With a forbidden gap of around 2.05 eV, Mg2SnS4 is a semiconductor. CsSnBr0.99Cl2.01's forbidden gap is 2.42 eV. The conduction band of Cu2ZnSn0.3Ge0.7S4 lies around 1.98 eV above its valence band. Another example is SnS1.76Se0.24, with a forbidden gap of 1.95 eV. ZnSnP2 (chalcopyrite) exhibits a forbidden gap of around 1.66 eV. La3Sn5 is metallic, so its forbidden gap is 0 eV. The forbidden gap of Sn (white) is 0 eV, as it is metallic. Consider K2Na2Sn3S8, which has a forbidden gap of around 2.38 eV. BaCu2Ge0.3Sn0.7Se4 has a forbidden gap of 1.57 eV. For Ba2SnS3F2, Eg = 3.21 eV.